Table 7. Gap of some solids
Material	Eg (eV)
Cu2CdGeS3.2Se0.8	1.88
CsGdZnS3	3.7
Ag2BaSiS4	2.2
Li2SnS3	2.38
ZrS2	1.68
SrGeOS2	3.9
SbI3(S8)3	2.52
K2Hg6S7	1.51
SnS1.25Se0.75	1.71
La4InSbS9	2.07